Table 5. Band gap of some solids
Material	E_g (eV)
Lu3Ga5O12	5.53
NaSbO3	3.6
AgScO2	3.8
FeCr2O4	2.5
Sr2ScO3CuS	3.17
CrTaO4	2.82
Ag2SO3	3.31
C5H6IN3O2	2.53
Na2W4O13	3.1
LiLaMgWO6	3.7